Table 2. Band gap of some solids
Material	E_g (eV)
ZnEuGeS4	2.26
BaFMgBi	0.9